The band gap of Cs₂NaYI₆ is around 3.65 eV. Sodium iodide exhibits a band gap of 5.9 eV. Na0.5Bi2.5Nb2O9 is a wide-gap material with a band gap of 3.46 eV. The band gap in Cs2NaLa0.995Ce0.005Br6 amounts to 5.95 eV. It takes approximately 3.5 eV to lift an electron across the band gap of Na₂La₂Ti₃O₁₀. Na₂SrSnS₄ is a wide-gap material whose band gap is 3.12 eV. How wide is the band gap in sodium tetrathiovanadate (Na₃VS₄)? It's 2.1 eV. The band gap is 5.06 eV in NaH₄C₃N₃O₄, against 1.0 eV in NaZrCuSe₃. NaAsSe₂ possesses a band gap of approximately 1.87 eV.